The band gap of PdSe is 0.2 eV.

Pb0.97Ge0.03Se ($E_g$ = 0.25 eV) is a narrow-gap material.

What is the band gap of Nb2PdSe5? It has none, as it is a metal.

CdLa2O2Se2 possesses a band gap of approximately 3.3 eV.